The bandgap in C (diamond) amounts to approximately 5.47 eV.

Cr2AlC has a bandgap of 0 eV. It is a metal.

What is the bandgap of Fe3C? It has none, as it is a metal.

LuC2 is a metal, with no bandgap.

PrNi2B2C has no bandgap: it is a metal.

CeNi2B2C is a metal, with no bandgap.